Going from copper antimony disulfide (CuSbS2) to Cu2CdGeS2.4Se1.6, the band gap rises from 1.5 eV to 1.75 eV. With a band gap of approximately 2.11 eV, Cu0.735Ga0.71Ge0.285S2 is a semiconductor. With a band gap of 1.52 eV, InCuSnS4 is a semiconductor.